| Compound | Band gap (eV) |
|---|---|
| Pb0.91Ge0.09Se | 0.28 |
| lead sulfide | 0.41 |
| Tl₄PbI₆ | 2.35 |
| tetracesium lead hexabromide | 3.9 |